Values from experiment

- Rb (Im-3m, 303 K): Electrical resistivity of solid bcc Rb at 303 K under a hydrostatic pressure of 0.490 GPa, down from 13.28e-8 Ohm m at zero pressure: value (lab-measured) 6.36 1e-8 Ohm m
- Na (Im-3m, 273 K): Electrical resistivity of bcc sodium at 273 K under a hydrostatic pressure of 0.980 GPa; pressure lowers it from about 4.3e-8 Ohm m at zero pressure: value (lab-measured) 2.602 1e-8 Ohm m
- Na (Im-3m, 333 K): Electrical resistivity of bcc sodium at 333 K under a hydrostatic pressure of 0.098 GPa, down from 5.689e-8 Ohm m at zero pressure: value (lab-measured) 5.277 1e-8 Ohm m
- K (Im-3m, 303 K): Electrical resistivity of solid potassium at 303 K under a hydrostatic pressure of 2.94 GPa, just past a shallow minimum near 2.5 GPa, and down from 7.600e-8 Ohm m at zero pressure: value (lab-measured) 1.192 1e-8 Ohm m